Laboratory data

formula, source, value [1e-4 A per at.% Sb]
"Bi (R-3m): Change in the hexagonal lattice constant a of Bi per atomic percent of Sb replacing Bi, near liquid-nitrogen temperature, from a linear fit starting at 4.53 A for pure Bi (negative means a shrinks)", lab-measured, -21.92